For magnesium molybdate, E_g = 4.97 eV.

Magnesium arsenide has a band gap of about 2.6 eV.